Reported measurements

Cu3BiS3 (P212121, film) by measurement -> band gap 1.4 eV